Experimental results

YbB12 (Fm-3m, cubic UB12-type, high-resolution photoemission spectroscopy) | experimental | band gap 0.01 eV
In1.2Ga0.8HgSe4 (I-4, experimental column of Table 2) | experimental | band gap 1.79 eV
BaAg2GeSe4 (I222, diffuse reflectance, 298 K) | experimental | band gap 1.57 eV
MoTe2 (P63/mmc, 2H) | experimental | band gap 1.0 eV
BaSe (Fm-3m) | experimental | band gap 3.58 eV
NaAsSe2 (Pc, powder, optical absorption edge) | experimental | band gap 1.75 eV
GaCuO2 (Pna21, powder, diffuse reflectance absorption edge) | experimental | band gap 1.47 eV
InAs0.08Sb0.92 (F-43m, zinc blende, FTIR transmission, 300 K) | experimental | band gap 0.13 eV
RuS2 (Pa-3, optical absorption) | experimental | band gap 1.22 eV
YPtSb (F-43m, high-temperature resistivity) | experimental | band gap 0.16 eV
LaS0.813Se0.187F (P4/nmm, diffuse reflectance) | experimental | band gap 2.53 eV
Ti0.963Zr0.037O2 (I41/amd, nanostructure, diffuse reflectance) | experimental | band gap 3.26 eV
LaBS3 (Pna21) | experimental | band gap 3.18 eV
NiO (R-3m, film, optical transmittance) | experimental | band gap 3.6 eV
KAg2PS4 (I-42m, powder, optical absorption edge) | experimental | band gap 2.92 eV
SnSe (Pnma, powder, orthorhombic Pnma layered, diffuse reflectance, 300 K) | experimental | band gap 0.94 eV